The band gap in Ca₂Ge₇O₁₆ amounts to about 5.5 eV.

The valence and conduction bands of CaTaO₂N are separated by about 2.4 eV.

For KC₆, the band gap is zero.

KSrCO₃F ($E_g$ = 6.36 eV) is an insulator.

Another example is C₄H₄N₆O₅, with a band gap of 2.45 eV.

AgH₃C₄IN is a semiconductor with a band gap of 2.92 eV.